formula	saturation moment per atom (measured) [μB]
Co2FeAl (Fm-3m, L2_1 Heusler, partly disordered)	1.323
Fe2MnGe (P63/mmc, 10 K)	1.275
Sr2La2Ni(WO6)2 (R-3, powder, 2 K)	0.1016
Li2CoCl4 (Cmmm, powder, 2.5 K)	0.34
MnCo1.75Ir0.25Si (Fm-3m, 1.8 K)	1.25
GdCrO4 (I41/amd, powder, 4 K)	1.312
Sm0.65Sr0.35MnO3 (P2/c, ceramic, monoclinically distorted perovskite, 39 K)	0.68
MnAuSn (F-43m)	1.267
GdCo5 (P6/mmm)	0.2283
GdMn2Ge2 (I4/mmm, tetragonal ThCr2Si2-type, 5 K)	0.62
CaIr0.7Pt0.3O3 (Cmcm, 5 K)	0.0048
MnRuAs (P-62m, powder)	1.32
Zn0.07Fe2.93O4 (Fd-3m, nanostructure, inverse spinel, 5 K)	0.63
GdMg2Cu9 (P63/mmc)	0.5833
CoRhMnGa (Fm-3m, 5 K)	0.8475
CrSbSe3 (Pnma, polycrystal, 1.8 K)	0.6
Fe2MnGe (P63/mmc, hexagonal DO19, 5 K)	1.212
Mn0.8Fe0.2Ge0.6 (P63/mcm)	1.469
UCo0.85Fe0.15Sn (P-62m)	0.43
GdCo10Mo2 (I4/mmm, 4.2 K)	0.1462
MnFe2O4 (Fd-3m)	0.6429
MnNiSb (F-43m, polycrystal, 5 K)	1.34
Mn2Co0.75V0.25Al (F-43m, 5 K)	0.2725
Ba2FeReO6 (Fm-3m, ordered double perovskite)	0.3
Ce2Co12As7 (P63/m, powder, 1.8 K)	0.1029
GdMn3Cr3Sn6 (P6/mmm, 4.2 K)	0.1308
TmBeSi0.5O3.5 (P-421m, 2 K)	0.5767
Zn0.08Fe2.83O4 (Fd-3m, nanostructure, inverse spinel, 5 K)	0.6266
UGa2 (P6/mmm, 2 K)	0.98
CoFe2O4 (Fd-3m, powder, 5 K)	0.4941
LaMnSi2 (Cmcm, powder, 4.2 K)	0.45
EuAuAs (P63/mmc, along c, 2 K)	2.253